Ba2YNbO6 exhibits a bandgap of around 3.8 eV. ZnCd3O4 has a 2.8 eV bandgap. The valence and conduction bands of Sc2O3 are separated by 6.0 eV. Cd2Ta2O7 is a wide-gap material whose bandgap is approximately 3.35 eV.